What is the band gap of Sr2CdGe2OS6? It is approximately 3.13 eV.

The valence and conduction bands of LaS0.254Se0.746F are separated by around 2.28 eV.

The band gap is 2.4 eV in KCuLa2S6, against 2.04 eV in K2TiCu2S4.

Li2PbGeS4 is a semiconductor with a band gap of 2.41 eV.

Zn4In2S7 has a band gap of around 2.79 eV.